The band gap is 2.32 eV in PbI2, against 1.64 eV in Pb2As2S5.

Pb2Pd(SeO3)2Cl2 exhibits a band gap of around 1.96 eV.

Pb14As6S23 has a band gap of 1.38 eV.

For SnPbO3, Eg = 2.8 eV.

For PbSnF4, Eg = 3.5 eV.